By experiment, one obtains for H5C6NCl2O (P21/c, 173 K) a unit cell of 12.05 Å³ per atom. By experiment, one obtains for BaTeW2O9 (Pnma, 296 K) a unit cell of a = 13.982 Å, b = 5.577 Å, c = 9.867 Å, 14.80 Å³ per atom.